Experimental results

formula & method & unit cell \\
\hline
LaPr3(CoP)8 (I4/mmm, 4 K) & experiment & a = 3.907 Å, c = 9.745 Å \\
AlTlF4 (I4/mcm) & experiment & a = 5.142 Å, c = 12.807 Å, 14.11 Å³ per atom \\
Co0.8Fe0.2Ge (P213, film) & experiment & a = 4.644 Å \\
Gd3Ni5Al19 (Cmcm, 293 K) & experiment & a = 4.089 Å, b = 15.993 Å, c = 27.092 Å \\
NaNbO3 (R-3, powder) & experiment & a = 5.343 Å, c = 15.649 Å \\
CdGeO3 (C2/c) & experiment & 13.41 Å³ per atom \\
GaTe (P63/mmc, film) & experiment & a = 4.1 Å \\
Sr2HoRuO6 (P21/c, powder) & experiment & a = 5.772 Å, b = 5.778 Å \\
H7C2BrN (P21/c, 293 K) & experiment & 10.26 Å³ per atom \\
Zr0.98Sc1.05Al5.98 (Pm-3m) & experiment & a = 4.092 Å \\
K3Nd3P4S16 (C2/c, 220 K) & experiment & 26.52 Å³ per atom \\
MgSO4(H2O) (C2/c, monoclinic kieserite type (alpha), C2/c setting, 293 K) & experiment & a = 6.915 Å, b = 7.628 Å, c = 7.643 Å \\
Pr(P3Os)4 (Im-3) & experiment & a = 8.071 Å \\
BaCo4P4O18 (Pnma, 293 K) & experiment & a = 18.453 Å, b = 8.338 Å, c = 9.499 Å, 13.53 Å³ per atom \\
C6H7ON2 (P21/c, 288 K) & experiment & 9.33 Å³ per atom \\
In3Co (P42/mnm) & experiment & a = 6.829 Å, c = 7.094 Å, 20.68 Å³ per atom \\
EuErCuS3 (Pnma, powder) & experiment & a = 10.101 Å, b = 3.913 Å, c = 12.848 Å \\
GaAs (F-43m) & experiment & a = 5.654 Å, 22.59 Å³ per atom \\
Ba1.98Eu0.02SiO4 (Pnma) & experiment & b = 5.809 Å \\
LaMg6Ga6S16 (P-6, hexagonal, 297 K) & experiment & a = 16.715 Å, c = 7.415 Å \\
NaNiO2 (C2/m, powder, monoclinic Jahn-Teller distorted layered structure, 300 K) & experiment & c = 5.57 Å \\
MgTe2 (Pa-3) & experiment & a = 7.025 Å, 28.89 Å³ per atom \\
LaH3 (Fm-3m, film, 300 nm) & experiment & a = 5.616 Å \\
Li2SnTeO6 (Pnn2) & experiment & a = 4.927 Å, b = 5.192 Å, c = 8.513 Å, 10.89 Å³ per atom \\